Consider antimony triiodide (SbI3), which has a band gap of approximately 2.3 eV.

La2IOs2 is a metallic conductor, and has no band gap.

For bismuth selenide iodide, $E_g$ = 1.32 eV.

Another example is antimony telluroiodide, with a band gap of approximately 1.28 eV.

Antimony selenide iodide (SbSeI) has a band gap of approximately 1.7 eV.

(K3I)SmB12(GaS4)3's band gap is about 2.35 eV.

Caesium iodide (CsI) is an insulator with a band gap of around 6.2 eV.

The accepted value for the band gap of BaNbO(IO3)5 is 3.64 eV.

Holmium orthovanadate is a wide-gap material. Its band gap is about 3.79 eV.

Another example is Ho3GaS6, with a band gap of 3.03 eV.